Sn1.03Te
Gap: 0.21 eV

Pb0.85Sn0.15Te
Gap: 0.11 eV

SiSbTe₃
Gap: 0.6 eV

Cd0.9766Zn0.0234Te
Gap: 1.51 eV